Values from experiment

YRh2Si2 (I4/mmm, powder) | measured | unit cell a = 4.018 Å, c = 9.897 Å
CaTbF6 (P42/m, 293 K) | measured | unit cell a = 5.27 Å, c = 7.71 Å, 13.38 Å³ per atom
BaS2 (C2/c) | measured | unit cell a = 9.299 Å, b = 4.736 Å, c = 8.993 Å
La2Ni7 (P63/mmc, powder, hexagonal Ce2Ni7 type, 300 K) | measured | unit cell a = 5.064 Å, c = 24.691 Å
HgSe0.7S0.3 (F-43m, zinc blende) | measured | unit cell a = 6.024 Å
GaH15N5Cl3 (Pnma, 295 K) | measured | unit cell a = 13.448 Å, b = 10.518 Å, c = 6.75 Å, 9.95 Å³ per atom
Zn0.4Co2.6O4 (Fd-3m, nanostructure) | measured | unit cell a = 8.084 Å
KCuO (I4/mmm) | measured | unit cell a = 9.35 Å, c = 5.44 Å, 19.82 Å³ per atom
CsGaS2 (C2/c, monoclinic KFeS2 type, chains, 293 K) | measured | unit cell a = 7.388 Å, b = 12.128 Å, c = 5.899 Å
CoIr (Fm-3m) | measured | unit cell a = 3.69 Å
C9H7N3OS (P-1, 298 K) | measured | unit cell a = 6.677 Å, b = 8.191 Å, c = 9.319 Å
Sb2S3 (Pnma, 225 K) | measured | unit cell a = 11.305 Å, b = 3.836 Å, c = 11.223 Å, 24.33 Å³ per atom